Cesium triiodide is a semiconductor with a band gap of approximately 1.79 eV.

Mo₆Te₆I₂ is a metal (E_g = 0 eV).